For Zn0.51Ga0.49N0.49O0.51, the band gap is 2.65 eV. In0.14Ga0.86Sb's band gap is 0.55 eV. The band gap of PbGa₂S₄ is approximately 2.38 eV. The band gap is 1.23 eV in copper gallium telluride, against 0.13 eV in GaNb₄S₈. It takes 3.4 eV to lift an electron across the band gap of gallium nitride. The band gap in InGaZn₉O₁₂ amounts to approximately 3.02 eV. What is the band gap of Ga₂Se₃ (sphalerite)? It is 1.98 eV. What is the band gap of LiGaGe₂Se₆? It is 2.64 eV. Take the band gap of Cu0.645Ga0.615Ge0.38S2 to be 2.28 eV.